Laboratory data

YMnO3 (P63cm, hexagonal) by measurement -> unit cell a = 6.14 Å, c = 11.393 Å
RbAlF4 (P4/mbm) by measurement -> unit cell a = 5.123 Å, c = 6.282 Å, 13.74 Å³ per atom
MgTa2O6 (P42/mnm, powder, 300 K) by measurement -> unit cell a = 4.714 Å, c = 9.204 Å
Co2P (Pnma) by measurement -> unit cell a = 5.646 Å, b = 3.513 Å, c = 6.608 Å, 10.92 Å³ per atom
ZnPd (P4/mmm) by measurement -> unit cell a = 2.899 Å, c = 3.346 Å, 14.06 Å³ per atom
H5C3N2Cl (P21/c, 150 K) by measurement -> unit cell 10.01 Å³ per atom
Mn2SnC10Br2O10 (P21/c) by measurement -> unit cell 18.42 Å³ per atom
BiMo2O10 (P21/m) by measurement -> unit cell 14.95 Å³ per atom
ZrNi2Sn (Fm-3m) by measurement -> unit cell a = 6.266 Å, 15.38 Å³ per atom
CoSe (P63/mmc) by measurement -> unit cell a = 3.629 Å, c = 5.301 Å, 15.12 Å³ per atom
K2CoH12S2O14 (P21/c) by measurement -> unit cell 10.61 Å³ per atom
Sr0.3Ca0.7RuO3 (Pnma) by measurement -> unit cell a = 5.521 Å, b = 7.747 Å, c = 5.45 Å
U13O34 (Amm2) by measurement -> unit cell a = 4.143 Å, b = 51.532 Å, c = 6.74 Å, 15.31 Å³ per atom
LuScAl6 (Pm-3m) by measurement -> unit cell a = 4.121 Å
C14H18CoN2O5 (P1, 296 K) by measurement -> unit cell 10.40 Å³ per atom
BaAgAs (P63/mmc) by measurement -> unit cell a = 4.613 Å